Some typical values of the band gap are 10.1 eV for Li2B4O7, 8.23 eV for CsBe2BO3F2, 0 eV for UB12 and 4.27 eV for Cd12Ge17B8O58.